BGGS (BaGa2GeS6) is a wide-gap material with a band gap of 3.26 eV.

Mg2SnS4 is characterized by a band gap of 2.05 eV.

Antimony sulfide iodide has a 1.84 eV band gap.

The band gap of Gd2SO2 is about 4.6 eV.

Tl3AsS4 is a semiconductor with a band gap of around 1.8 eV.

For manganese disulphide (MnS2), Eg = 2.0 eV.

Going from GeV4S8 (F-43m) to Ba2As2S5, the band gap rises from 0.3 eV to 2.02 eV.

Consider iron sulfarsenide (FeAsS), which has a band gap of 0.78 eV.

Take the band gap of KCeSiS4 to be 2.68 eV.